E_g(SrAlSiH) = 0.63 eV.

For LaCu₂Si₂, the energy gap is zero.

Gd₂SiO₅ is characterized by an energy gap of 5.95 eV.

Cr₃Si is metallic, so its energy gap is 0 eV.

It takes 0.25 eV to lift an electron across the energy gap of SiBiTe₃.

Ca0.999Eu0.001MgSi2O6 is characterized by an energy gap of approximately 7.9 eV.